Measured properties

compound & method & thermal conductivity [W/(m K)] \\
\hline
SnTe0.9Se0.1 (Fm-3m, subtracted, 295 K) & experiment & 1.43 \\
MoS2 (P63/mmc, in the basal plane, 295 K) & experiment & 80 \\
MgO (Fm-3m, 300 K) & experiment & 53 \\
SrCO3 (Pnma, polycrystal, 99% dense, 304 K) & experiment & 1.34 \\
PbS (Fm-3m, 300 K) & experiment & 2.5 \\
Ca0.31Sr0.38Ba0.31F2 (Fm-3m, 300 K) & experiment & 1.66 \\
Ba3SiO (Pnma, polycrystal, 87% dense, subtracted, 300 K) & experiment & 1 \\
Cu0.55Ag0.4InTe2 (I-42d, 295 K) & experiment & 1.54 \\